{"formula": "Cu (Fm-3m): Intrinsic stacking-fault energy of fcc Cu with 4.6 at.% of the Cu replaced by Al; absolute value, positive means the fault costs energy (lowered from 43 mJ/m2 in pure Cu)", "source": "measured", "value [mJ/m2]": 25}
{"formula": "Co10Cr10Fe40Mn40 (Fm-3m, face-centered cubic solid solution): intrinsic stacking fault energy, fcc (111)", "source": "measured", "value [mJ/m2]": 13}
{"formula": "CoNiCr (Fm-3m, fcc solid solution): experimental stacking fault energy quoted from earlier work", "source": "measured", "value [mJ/m2]": 22}
{"formula": "Cu (Fm-3m): Intrinsic stacking-fault energy of fcc Cu with 8.9 at.% of the Cu replaced by Al; absolute value, positive means the fault costs energy (lowered from 43 mJ/m2 in pure Cu)", "source": "measured", "value [mJ/m2]": 13}
{"formula": "NiCoCr (Fm-3m, face-centered cubic solid solution): intrinsic stacking fault energy, fcc (111)", "source": "measured", "value [mJ/m2]": 22}